Values from experiment

USb2 (P4/nmm, for U) was studied experimentally, and its ordered moment equals 1.9 μB.
Ba3NbFe3Si2O14 (P321, powder, for Fe, 1.5 K) was studied experimentally, and its ordered moment equals 4 μB.
As measured, PrSc0.95Sb (I4/mmm, for Pr, 2 K) is found to have an ordered moment of 2.5 μB.
PrAu2Ge2 (I4/mmm, powder, for Pr, 1.5 K) was studied experimentally, and its ordered moment equals 2.1 μB.